ZrSi is metallic, so its gap is 0 eV. Cs2ZnGe3S8 exhibits a gap of 3.32 eV. CaMg1.42Zn0.58N2 (Eg = 2.8 eV) is a semiconductor. Another example is Cd0.908Zn0.092Te, with a gap of approximately 1.56 eV.